dimagnesium cobalt pentahydride (Mg₂CoH₅)
Gap: 2.0 eV

C₄H₈N₂O₃
Gap: 4.95 eV

Ba1.812H2.618Br
Gap: 3.1 eV

Ca₅As₂(NH)₂
Gap: 2.01 eV

C₁₈H₁₀Cl₂O₂S₂
Gap: 2.08 eV

benzene (C₆H₆)
Gap: 8.0 eV